{"formula": "Nb3Os (Pm-3n): Measured concentration of Os-on-Nb antisites in stoichiometric A15 Nb3Os (Nb75Os25): percentage of the 14-coordinated Nb chain sites occupied by Os, the other 98% holding Nb (balanced by 7% Nb on the 12-coordinated Os sites). This is a site occupancy, not a formation energy", "source": "lab-measured", "value [% of Nb sites]": 2}